The bandgap is 0.86 eV for Ge0.8Si0.2, 6.6 eV for Lu2SiO5, 0 eV for Rh3Si5Y2, 2.51 eV for Li2PbSiS4, 3.52 eV for Cu6Si6O18, 0 eV for Ce5Si3, 1.3 eV for Cu2ZnSn0.8Si0.2Se4, 0.24 eV for TiSiRu2, 3.5 eV for MnSiN2 and 6.5 eV for ZrSiO4.